composition & method & magnetic order \\
\hline
FeO (Fm-3m, in a type-II pattern, at low temperature) & experiment & antiferromagnetic \\